Table 5. Band gap of some solids
Material	$E_g$ (eV)
CsSnBrCl2	2.42
Cs4MnSb2Cl12	2.98
HfNCl	3.5
Cs2SnCl2.68Br3.32	3.55